| Compound | E_g (eV) |
|---|---|
| Mg(SbO3)2 | 4.05 |
| Bi3Re3O11 | 0 |
| strontium dodecaaluminate | 7.6 |
| Gd2TiZnO6 | 3.8 |
| DyV2BiO8 | 2.66 |
| uranyl oxide (UO3) | 2.3 |
| dysprosium orthochromite (DyCrO3) | 3.28 |
| Ti0.99Sn0.01O2 | 3.32 |
| CsCa2Nb3O10 | 3.65 |
| lead dioxide (PbO2) | 1.7 |